Values from experiment

Task: give the experimental result for DyPd2P2 (I4/mmm, powder).
Answer: unit cell c = 9.85 Å

Task: give the experimental result for Cu0.766Ag0.257In1.008Te1.969 (I-42d).
Answer: unit cell a = 6.241 Å, c = 12.505 Å

Q: What unit cell has been measured for Cs2UPd3S6 (Fmmm, 100 K)?
A: a = 9.787 Å, b = 15.008 Å, c = 16.977 Å, 25.98 Å³ per atom.

Q: What unit cell has been measured for ScNi2Sn (Fm-3m)?
A: a = 6.228 Å, 15.10 Å³ per atom.

Task: give the experimental result for C6H6BIO2 (P-1, 193 K).
Answer: unit cell a = 4.913 Å, b = 7.259 Å, c = 11.19 Å

Task: give the experimental result for K3EuGe3H2O10 (Pnma, 296 K).
Answer: unit cell a = 13.705 Å, b = 13.724 Å, c = 6.105 Å, 15.11 Å³ per atom

Q: What unit cell has been measured for TaSb2 (C2/m, powder)?
A: a = 10.22 Å, b = 3.64 Å, c = 8.29 Å.

Q: What unit cell has been measured for C18H16Cl2N4Pd (P-1, 100 K)?
A: 10.46 Å³ per atom.

Task: give the experimental result for BiSeBr (Pnma, powder).
Answer: unit cell a = 8.214 Å, b = 4.108 Å, c = 10.477 Å

Q: What unit cell has been measured for UTe2PbO8 (P21/c)?
A: 15.80 Å³ per atom.

Q: What unit cell has been measured for CdC6O4N8H6 (P3121, 293 K)?
A: a = 12.762 Å, c = 7.634 Å, 14.36 Å³ per atom.

Task: give the experimental result for Zr2Te2P (R-3m).
Answer: unit cell a = 3.812 Å